The band gap of BaHgSnS₄ is 2.77 eV.

It takes 1.9 eV to lift an electron across the band gap of AgHgAsS₃.

Consider Cs4HgSe4HO0.5, which has a band gap of approximately 1.7 eV.

E_g(HgI₂ (tetragonal)) = 2.13 eV.